Measured properties

Task: give the experimental result for CeTe2 (P4/nmm, powder, for Ce).
Answer: ordered moment 0.98 μB

Q: What ordered moment has been measured for TbCo4B (P6/mmm, for Tb)?
A: 7 μB.

Task: give the experimental result for RbNiCl3 (P63/mmc, for Ni).
Answer: ordered moment 1.3 μB

Task: give the experimental result for Gd(SiNi)2 (I4/mmm, taking the modulation as an antiphase structure of equal moments, at 2 K, by neutron diffraction, on a polycrystal, for Gd).
Answer: ordered moment 7 μB

Task: give the experimental result for FeAu (Fm-3m, for Au).
Answer: ordered moment 0.2 μB

Q: What ordered moment has been measured for CaCu2O3 (Pmmn, orthorhombic pseudo-ladder, for Cu)?
A: 0.2 μB.

Task: give the experimental result for Ca(CoP)2 (I4/mmm, for Co, 4.2 K).
Answer: ordered moment 0.35 μB

Q: What ordered moment has been measured for YCo5 (P6/mmm, for Co)?
A: 1.72 μB.

Q: What ordered moment has been measured for TbCo3B2 (P6/mmm, for Tb)?
A: 5.4 μB.

Task: give the experimental result for FeI2 (P-3m1, for Fe).
Answer: ordered moment 3.7 μB

Task: give the experimental result for Ho2CrSbO7 (Fd-3m, for Ho, 1.5 K).
Answer: ordered moment 10.02 μB

Q: What ordered moment has been measured for Ho2Ni1.78In (P4/mbm, for Ho, 1.6 K)?
A: 7.93 μB.

Task: give the experimental result for PrCoPO (P4/nmm, powder, 1111-type tetragonal, for Co, 5 K).
Answer: ordered moment 0.275 μB

Q: What ordered moment has been measured for UAs2 (P4/nmm, give or take 0.11, by neutron diffraction, for U)?
A: 1.61 μB.

Q: What ordered moment has been measured for ErNi4B (P6/mmm, powder, for Er, 1.6 K)?
A: 8.7 μB.